With a band gap of 3.38 eV, Cs4PbI6 is a wide-gap material.

Cs3(Sb0.43Bi0.57)2Br9 is a semiconductor with a band gap of around 2.11 eV.